The gap of LiAg3(RuO3)2 is 0.1 eV.

For AgTe4Au, the gap is zero.

TaAgSe2O7's gap is 3.55 eV.

The gap in disilver tungstate amounts to approximately 3.21 eV.